KSb5S8 is characterized by a bandgap of 1.82 eV.

NiTa3S6 is a metal, with no bandgap.

HgTlS2 exhibits a bandgap of around 1.28 eV.

How wide is the bandgap in CdGa2S4? It's 3.44 eV.

What is the bandgap of In2FeS3.6Se0.4? It is 1.33 eV.

The bandgap of Y6Si2.5S14 is 2.4 eV.

Cu2BaSnSe2S2 has a 1.63 eV bandgap.

Eg(K2Hg6S7) = 1.51 eV.

What is the bandgap of Cu2ZnSnS0.92Se3.08? It is 1.19 eV.

Take the bandgap of Tm2S3 to be about 2.43 eV.